composition, source, formation enthalpy [kJ/mol]
"Hf5Ga3 (P63/mcm, 298 K)", lab-measured, -363.2